$E_g$(Ba1.724H2.447Cl) = 3.1 eV.

How wide is the band gap in Cs₂BiAgCl₆? It's 2.77 eV.

With a band gap of about 2.88 eV, CsPbBrCl₂ is a semiconductor.

The valence and conduction bands of Cs₂KBiCl₆ are separated by approximately 3.35 eV.

CsHgNCl₂O₃'s band gap is 3.1 eV.

La₃Se₄Cl has a band gap of around 1.75 eV.